{"formula": "PrScO3 (Pnma)", "source": "measured", "unit cell": "a = 5.78 Å, b = 8.025 Å, c = 5.608 Å"}